Ho2Al3Si2 is a metallic conductor, and has no band gap.

Another example is HoFe0.5Cr0.5O3, with a band gap of around 1.94 eV.

Ho is a metallic conductor, and has no band gap.

The band gap of HoNi0.92Sb is about 0.15 eV.

Ho2S3 has a band gap of about 2.58 eV.

HoNbO4 has a 4.93 eV band gap.

The conduction band of CdHgC4(SN)4 lies 3.27 eV above its valence band.

Hg3Te2Br2 is known to have a band gap of about 2.7 eV.

Cs2HgSe2 is a semiconductor. Its band gap is about 2.9 eV.

The valence and conduction bands of HgS are separated by 2.0 eV.